Ca(ZnSb)2
Gap: 0.26 eV

CuSbPbS1.5Se1.5
Gap: 1.06 eV

Bi0.6Sb1.4Te3
Gap: 0.18 eV

Bi1.5Sb0.5YO4Cl
Gap: 2.1 eV

LaSbSe2O
Gap: 1.0 eV

Ge8Sb2Te11
Gap: 0.58 eV